Band gap
- AuZn3: 0 eV
- ScAu: 0 eV
- AuGa2: 0 eV
- NdAl4Ge2Au: 0 eV